Li2PbGeS4 is a semiconductor whose band gap is around 2.41 eV. HfS1.6Se0.4 is a semiconductor whose band gap is approximately 1.73 eV. Copper disulfide (CuS2) is a metal, with no band gap. Na2ZnSn2S6 is a semiconductor. Its band gap is around 2.71 eV. Cu2GeS2.4Se0.6 is a semiconductor with a band gap of approximately 1.57 eV. What is the band gap of In2FeS3.6Se0.4? It is 1.33 eV.